UIrGe
Band-gap energy: 0 eV

U2RhIn8
Band-gap energy: 0 eV

UPb3
Band-gap energy: 0 eV

U3Ni3Sb4
Band-gap energy: 0.27 eV